Some typical values of the band gap are 2.9 eV for VAl(TeO4)2, 9.0 eV for Al2O3 (sapphire), 3.2 eV for CdAlInS4, 0 eV for Tb2Al3Si2, 4.39 eV for CuAlBr2Cl2, 0 eV for YbAl2, 5.0 eV for Si2Al4O4N4, 1.8 eV for Al0.08In1.92Se3, 3.5 eV for ZnAl2Se4 and 0 eV for Ce3Al.